SmFe4P12 is metallic, so its band gap is 0 eV.

CsSmGeSe4 is known to have a band gap of 2.2 eV.

The conduction band of samarium sesquioxide (Sm2O3) lies approximately 5.0 eV above its valence band.

Samarium (Sm) has no band gap: it is a metal.

For samarium(III) telluride (Sm2Te3), the band gap is 0.7 eV.

SmZnAsO (E_g = 1.9 eV) is a semiconductor.

Silicon arsenide is a semiconductor. Its band gap is 1.45 eV.

For lutetium disilicate (Lu2Si2O7), E_g = 7.15 eV.

Sr2Si5N8 exhibits a band gap of 4.68 eV.

The band gap of niobium disilicide is 0 eV, as it is metallic.